SnTe possesses an energy gap of approximately 0.18 eV.

BiTeI exhibits an energy gap of 0.38 eV.

For Ag2GeTe3, the energy gap is approximately 0.25 eV.

Na2Te3Mo3O16 ($E_g$ = 2.95 eV) is a semiconductor.

For PtTe, the energy gap is zero.

PbIn6Te10 ($E_g$ = 1.08 eV) is a semiconductor.

Take the energy gap of PbTe0.45Se0.35S0.2 to be around 0.34 eV.

KAgTeS3 is known to have an energy gap of approximately 2.4 eV.

ThTeO has a wider energy gap (1.45 eV) than Bi2TeSe2 (0.25 eV).